Pr
Bandgap: 0 eV

Pr3WO6Cl3
Bandgap: 3.34 eV

PrO2
Bandgap: 2.0 eV

Pr2TeO2
Bandgap: 2.6 eV